Reported measurements

ZrTaB4 (P6/mmm) | experimental | unit cell a = 3.12 Å
C3H6N5Cl (P-1, 173 K) | experimental | unit cell 10.3 Å³ per atom
KEuS2 (R-3m, 302 K) | experimental | unit cell a = 4.1 Å, c = 21.82 Å, 26.4 Å³ per atom
ZnCl2 (Pna21) | experimental | unit cell a = 6.44 Å, b = 7.69 Å, c = 6.12 Å